{"formula": "Bi6Cl7 (Pnnm)", "source": "experimental", "unit cell": "a = 14.99 Å, b = 23.07 Å, c = 8.77 Å, 29.2 Å³ per atom"}
{"formula": "SiO2 (P41212)", "source": "experimental", "unit cell": "a = 7.46 Å, c = 8.62 Å, 13.3 Å³ per atom"}